The band gap is 1.51 eV for Cd0.9766Zn0.0234Te, 2.12 eV for CsZnPrTe₃, 2.15 eV for CsCuTeS₃ and 3.68 eV for Zn₃Pb₃TeV₂O₁₄.